The band-gap energy is 3.12 eV for Ag₂ZrF₂(SeO₃)₂, 2.4 eV for Ce₂O₃, 4.1 eV for TaO₂F, 3.17 eV for Ti0.995Cu0.005O2, 5.0 eV for Nd₂Hf₂O₇ and 8.1 eV for AlPO₄.